Another example is Th₃N₄, with an energy gap of 1.7 eV. Ir₂Si₂Th is a metal, with no energy gap. B₂Ir₃Th has an energy gap of 0 eV. It is a metal. The energy gap of ThSeO is 1.65 eV.